Band gap
- Be5Os: 0 eV
- NaOsO3: 0.1 eV
- Os4Al13: 0 eV
- Os2Nb: 0 eV
- AsHfOs: 0 eV
- OsP4: 0.4 eV